Table 4. Band gap of some solids
Material	$E_g$ (eV)
Tb2Al3Si2	0
Mg2Ge0.2Si0.8	0.79
Al4SiC4	2.5
CeCo2Si2	0
YCo9Si4	0
SrAlSi	0